| Compound | Eg (eV) |
|---|---|
| Tl₄Sn₅S₁₂ | 1.51 |
| TlI | 2.8 |
| Tl₃VS₄ | 1.8 |
| TlInTe₂ | 0.86 |
| Tl₆SeI₄ | 1.86 |
| Tl₂S | 1.2 |
| Tl₂GeSe₃ | 1.7 |
| HgTlS₂ | 1.28 |
| LaTmS₃ | 1.6 |
| TmIn₃ | 0 |